Some typical values of the bandgap are 1.73 eV for Cs2TeBr4I2, 1.11 eV for Ag3SI (β), 1.84 eV for SbSI, 1.02 eV for Cs2TiI6, 3.83 eV for C2H8CdI2N4S2, 2.08 eV for AsI3, 1.56 eV for Cs2Sn2Br3I3, 2.37 eV for HgI, 1.93 eV for Hg3Te2I2 and 3.1 eV for CsMoO3(IO3).